LaRu₂ is a metal (E_g = 0 eV). The band gap of RhI₃ is approximately 1.2 eV. Ce₅Rh₄ is metallic, so its band gap is 0 eV. RhY₃ is a metal, with no band gap. For LaRhP, the band gap is zero. PuRh₂ is a metal, with no band gap. NbPRh is a metal, with no band gap. HfRh has no band gap: it is a metal. TiRh₃ has a band gap of 0 eV. It is a metal. For RhTeCl, E_g = 0.7 eV.